PbBi₄Te₇ has a forbidden gap of about 0.2 eV. Consider LaOBiS₂, which has a forbidden gap of approximately 1.0 eV. With a forbidden gap of 1.85 eV, Sr2F2Bi0.667S2 is a semiconductor. Bi₂Ir is a metallic conductor, and has no forbidden gap. The forbidden gap of KBiFe₂O₅ is 1.6 eV. Bi₂Pb is a metal, with no forbidden gap. Bi₄Cl₃IO₄ is known to have a forbidden gap of 2.24 eV. The conduction band of BiSeBr lies 1.5 eV above its valence band. The valence and conduction bands of Bi₁₂TiO₂₀ are separated by around 3.1 eV. Bi0.6Sb1.4Te3 has a forbidden gap of 0.18 eV.